It takes approximately 0.43 eV to lift an electron across the band gap of Th3As4. Cu3AsS3 (E_g = 1.0 eV) is a semiconductor. It takes 0.2 eV to lift an electron across the band gap of iron diarsenide (FeAs2). For KCo2As2, the band gap is zero.